Measured properties

Cu8.79Ni1.07Fe0.13 (Fm-3m, load 9.81 N) by measurement -> Vickers hardness 0.853 GPa